Bandgap
- ZnGeN2: 3.3 eV
- ZnAl2Se4: 3.5 eV
- UCo2Zn20: 0 eV
- HfZn2: 0 eV
- Cd0.37Zn0.63Se: 2.23 eV
- Cu2ZnSiSe4: 2.2 eV